Table 8. Band gap of some solids
Material	E_g (eV)
KTiAsO5	3.29
La5Ti2CuS5O7	1.9
PbHg3Ti4O12	2.12
Cs2TiI2Br4	1.38